Table 3. Band gap of some solids
Material	Eg (eV)
Cs2ZnSn3Se8	2.12
NiPSe3	1.2
CuInSnSe4	0.71
Li5AlSe4	3.65